AgCd2GaSe4's forbidden gap is around 1.7 eV. The forbidden gap of CsSc(SeO3)2 is 5.2 eV. The valence and conduction bands of Pr4Se3O4 are separated by 1.87 eV. For Cs6Sn2Se4(PSe5)2, the forbidden gap is 2.09 eV. The accepted value for the forbidden gap of CsAgPSe3 is 2.55 eV. TlInGe2Se6 is characterized by a forbidden gap of 2.38 eV.